The energy gap is 2.26 eV in CsSnCl1.5Br1.5, against 2.22 eV in Cu6PS5Cl. The valence and conduction bands of Cs2WO1.3Cl4.7 are separated by around 1.35 eV. How wide is the energy gap in Cs2SnCl2.57Br3.43? It's around 3.51 eV. Cs4PbCl6 has a 4.37 eV energy gap. Consider CuTe2Cl, which has an energy gap of 1.2 eV.